{"formula": "CdTe (F-43m, powder): Se-Cd nearest-neighbour bond length around Se substituting for Te in CdTe (4% of Te sites); shorter than the host Cd-Te bond of 2.806 Å, so the Cd neighbours relax inward", "source": "experimental", "value [A]": 2.67}